Laboratory data

Y2O2S (P-3m1, powder) by measurement -> unit cell c = 6.59 Å
BaTi0.9Fe0.1O3 (P63/mmc, 6-layer polytype) by measurement -> unit cell a = 5.73 Å, c = 14.01 Å
Ba2GaP4HO14 (P-1, 295 K) by measurement -> unit cell 12.6 Å³ per atom
NbFeGe (Ima2, powder) by measurement -> unit cell a = 7.19 Å
NaAlSi (P4/nmm) by measurement -> unit cell a = 4.13 Å, c = 7.38 Å, 21.0 Å³ per atom
C12H12CuN2O8 (P-1, 296 K) by measurement -> unit cell 9.7 Å³ per atom
EuGaGe (P63/mmc) by measurement -> unit cell a = 4.26 Å
Er2SbO2 (I4/mmm, 293 K) by measurement -> unit cell a = 3.82 Å
K2NaMoF6 (Fm-3m) by measurement -> unit cell a = 8.5 Å, 15.4 Å³ per atom
NaCa2Fe5Si8O24 (C2/m) by measurement -> unit cell 11.7 Å³ per atom
ZnFe4NiO8 (Fd-3m) by measurement -> unit cell a = 8.38 Å
H6C2SeSBr2 (P21/c, 100 K) by measurement -> unit cell 14.9 Å³ per atom